AgTlSe2 possesses a band gap of about 0.72 eV. The accepted value for the band gap of AgBr0.75I0.25 is approximately 2.45 eV.